The forbidden gap of C8H6Cl2N2 is 3.8 eV.

Another example is LaH3, with a forbidden gap of 1.87 eV.

What is the forbidden gap of Na2HC3N3O3? It is around 5.06 eV.

For H2, Eg = 15.0 eV.

The forbidden gap is 8.0 eV in C6H6, against 4.91 eV in RbH.

Ni(HO)2 is a wide-gap material with a forbidden gap of around 3.5 eV.

GdBrH2 exhibits a forbidden gap of approximately 2.66 eV.

CH4N2O possesses a forbidden gap of 6.18 eV.

YH3 has a 2.45 eV forbidden gap.